Hf₃Ge is a metal (Eg = 0 eV).

The bandgap of Ho(FeGe)₂ is 0 eV, as it is metallic.

Take the bandgap of GeS0.79Se0.21 to be 1.49 eV.

The bandgap of K₂FeGe₃Se₈ is around 1.95 eV.

LaGe₂ has no bandgap: it is a metal.

LiPd₂Ge has no bandgap: it is a metal.

The accepted value for the bandgap of Cs₂ZnGe₃Se₈ is around 2.31 eV.

V₃Ge₂ is a metal, with no bandgap.

Ge₂Ir₂La is a metal, with no bandgap.

Ag₄Ge has a bandgap of 0 eV. It is a metal.